Lithium magnesium nitride (LiMgN) is a wide-gap material whose energy gap is approximately 3.3 eV. LaNiBN has no energy gap: it is a metal. AgH3C4IN's energy gap is 2.92 eV. C28H20F4N6 (Eg = 0.81 eV) is a semiconductor. Ti4AlN3 is a metal, with no energy gap. SnC2(SN)2 is characterized by an energy gap of 3.37 eV. Eg(Sr(ZnN)2) = 1.6 eV. Eg(Na2H3C3N3O4) = 5.06 eV. For Zn2NBr, Eg = 3.28 eV. Eg(C24H26N2O2S2) = 2.74 eV.